The band gap is 3.05 eV for CeClO, 2.41 eV for Hg3AsS4Cl, 4.83 eV for RbPb2Cl5, 1.4 eV for RhSeCl, 2.0 eV for Sr2Cu(ClO)2 and 3.51 eV for Cs2SnCl2.57Br3.43.